- YBi2ClO4 (P4/mmm, from a Tauc plot that assumes an indirect gap, at an unstated temperature, by diffuse reflectance, on a powder): optical gap (lab-measured) 2.5 eV
- Cs2SnCl4.25Br1.75 (Fm-3m, diffuse reflectance): optical gap (lab-measured) 3.77 eV
- WSe2 (P63/mmc, nanostructure, 2 layers, photoluminescence, 77 K): optical gap (lab-measured) 1.6 eV
- Sr0.99Eu0.01Al4O7 (C2/c, host absorption edge in VUV luminescence excitation, 4 K): optical gap (lab-measured) 6.3 eV
- HoCrO3 (Pnma, from a Tauc plot for direct transitions, at an unstated temperature, by diffuse reflectance, on a powder): optical gap (lab-measured) 3.29 eV